Table 5. Band gap of some solids
Material	E_g (eV)
Cs2NaScI6	3.1
VI3	0.7